Some typical values of the gap are 2.05 eV for SrCdSnS4, 2.1 eV for MnCdTe2, 1.0 eV for Ca2CdAs2 and 1.17 eV for CdSnP2.